{"formula": "C6H5O3N (P21/c, 120 K)", "source": "lab-measured", "unit cell": "9.93 Å³ per atom"}